Band gap
- Zn0.33Cd0.67Se: 1.99 eV
- BaZnGeSe4: 2.46 eV
- Zn3Ta2O8: 4.5 eV
- ZnBi12O20: 2.69 eV